The band gap is 1.2 eV for chromium(III) iodide, 3.21 eV for gadolinium chromite, 0.9 eV for chromium antimony trisulfide (CrSbS3), 0 eV for CrTa3S6, 2.6 eV for chromium vanadate (CrVO4) and 0 eV for PdCrO2.